Table 6. Forbidden gap of some solids
Material	E_g (eV)
Ce₂CoIn₈	0
Co₂FeGa	0
CeCo₂Si₂	0
YGa₅Co	0
LuCo₃B₂	0
CoHf₂	0
Pd0.5Co0.5	0
Ti₂Co	0
cobalt sesquioxide (Co₂O₃)	1.8
cobalt aluminide	0